The bandgap of BaTiSe3 (0.2 eV) is narrower than that of BaGa2SnSe6 (1.95 eV).

BaRh2 is a metallic conductor, and has no bandgap.

BaSiN2 exhibits a bandgap of 4.1 eV.

Another example is Ba3S(GeOS3), with a bandgap of 3.63 eV.

Ba3SiSe5 has a bandgap of around 2.58 eV.